[measured] Na3InP2O8 (P21/c, 293 K): unit cell = 11.9 Å³ per atom
[measured] K2FeCu3S4 (I4/mmm, tetragonal ThCr2Si2 type): unit cell = a = 3.87 Å, c = 13.08 Å
[measured] BH6CN (P21/c, 100 K): unit cell = 7.5 Å³ per atom
[measured] Ba2Ni7F18 (P-1): unit cell = a = 6.94 Å, b = 7.23 Å, c = 7.46 Å
[measured] C4H2BS3 (P21/c, 173 K): unit cell = 15.0 Å³ per atom
[measured] Fe1.893Al0.107O3 (R-3c): unit cell = a = 5.03 Å, c = 13.76 Å
[measured] Ca2Nb2O7 (P21): unit cell = 12.7 Å³ per atom
[measured] C9H7Cl2NO (P-1, 183 K): unit cell = 11.1 Å³ per atom
[measured] BaNaP (P-62m): unit cell = a = 7.94 Å, c = 4.68 Å, 28.4 Å³ per atom
[measured] C6F4I2 (P21/c, 180 K): unit cell = a = 6.22 Å, b = 11.62 Å, c = 5.79 Å
[measured] Sc0.5Fe1.5TiO5 (Cmcm): unit cell = a = 3.76 Å, c = 10.06 Å
[measured] NiCN2 (P63/mmc, 293 K): unit cell = c = 9.27 Å